Cu2BaSnSe3S's band gap is about 1.55 eV.

The accepted value for the band gap of CuNbO3 (monoclinic) is around 2.0 eV.

The band gap of KCuLa2S6 is about 2.4 eV.

What is the band gap of CuIn2Se3.5? It is 1.22 eV.

Cu2Te is characterized by a band gap of approximately 1.04 eV.

Another example is Ag3CuS2, with a band gap of around 1.05 eV.

Ni3CuN is metallic, so its band gap is 0 eV.

Cu5Zn8 is a metal (E_g = 0 eV).

CuTeCl possesses a band gap of 1.4 eV.

The conduction band of Cu3SbSe3 lies 0.95 eV above its valence band.